Eg(Sn4Se3S) = 0.94 eV.

Another example is Mg2SnS4, with a band gap of 2.05 eV.